The accepted value for the bandgap of Sn2SbS1.8Se0.2I3 is 1.6 eV. The bandgap of platinum(II) sulfide is 0.64 eV. The accepted value for the bandgap of ZnS0.7O0.3 is 3.1 eV. BaCdGeS4 exhibits a bandgap of around 2.58 eV.